Measured properties

| formula | unit cell, measured |
|---|---|
| GdDyYNi3 (Pnma, 295 K) | a = 7.08 Å, b = 4.17 Å, c = 5.47 Å |
| VO2 (P21/c, powder, monoclinic (M)) | a = 5.75 Å, b = 4.53 Å, c = 5.38 Å |
| YbB12 (Fm-3m, powder, cubic dodecaboride, NaCl-type arrangement of Yb and B12, 300 K) | a = 7.47 Å |
| Zr3InC2 (P63/mmc) | a = 3.35 Å, c = 20.25 Å |
| B7Sb2H9C2 (Pna21, 150 K) | a = 20.48 Å, b = 6.65 Å, c = 6.58 Å, 11.2 Å³ per atom |
| CsPuP2S7 (P21/c) | 26.0 Å³ per atom |
| YCuSi (P6/mmm) | c = 3.73 Å |
| C3H7O3N2 (P21/c, 100 K) | 9.2 Å³ per atom |